Experimental results

Researchers measured MnGeN2 (Pna21, powder, 293 K) and found that its unit cell is a = 5.497 Å, b = 6.664 Å, c = 5.251 Å.